Values from experiment

Cs2NaFeCl6 (Fm-3m, powder, 30 K) by measurement -> unit cell a = 10.278 Å